Ti4SiC3 (P63/mmc, film, in the basal plane, Fuchs, 293 K) by measurement -> product of resistivity and mean free path 3.8 10⁻¹⁶ Ω m²